Band-gap energy
- AgAlSnSe4: 1.85 eV
- AgTh2: 0 eV
- AgLaSiS4 (P21/c): 3.33 eV
- AgInO2: 1.92 eV